Ce3Cl(SiS4)2 is a semiconductor with a bandgap of 2.77 eV. For TaGeSi, the bandgap is zero. CeNi9Si4 is a metal, with no bandgap. $E_g$(Ba3SiSe5) = 2.58 eV. Cu2ZnSiTe4 exhibits a bandgap of about 1.47 eV. For Ca2Si, the bandgap is about 0.9 eV.